Ag6PS5Br is a semiconductor. Its bandgap is 1.95 eV.

The conduction band of Zn2In2S5 lies 2.62 eV above its valence band.

For Ti2S, the bandgap is zero.

SnTaS2 is a metallic conductor, and has no bandgap.

It takes 2.87 eV to lift an electron across the bandgap of CdSnSCl2.

The conduction band of Pb0.8Sn0.2S lies 1.22 eV above its valence band.

How wide is the bandgap in KCu3S2? It's 1.46 eV.

The valence and conduction bands of AgGaS2 are separated by 2.7 eV.

Sn4Se3S is a semiconductor with a bandgap of around 0.94 eV.

How wide is the bandgap in Ag8GeS6? It's 1.39 eV.